The energy gap is 1.95 eV for SnS1.76Se0.24, 1.45 eV for Sr0.25Pb1.75GeSe4, 2.2 eV for Li0.5Ag0.5GaSe2, 3.1 eV for Al2Se3, 2.18 eV for Li2BaSnSe4, 3.72 eV for Ag2SeO3, 1.31 eV for Cu2.09Zn1.06Ge0.95Se4, 1.34 eV for Sb0.4Bi0.6SeI, 1.46 eV for ZrSSe and 0.82 eV for TlSbSe2.